Calcium monoselenide (CaSe) has a 3.85 eV band gap. Ca₂Ge₇O₁₆ is an insulator. Its band gap is around 5.5 eV.